Sc6NiTe2 is a metal (E_g = 0 eV).

Take the energy gap of ZnSc2S2.8Se1.2 to be 1.83 eV.

Ba3Sc1.5In0.5O5Cu2S2 and Sr2ScO3F have energy gaps of 2.8 and 5.38 eV, respectively.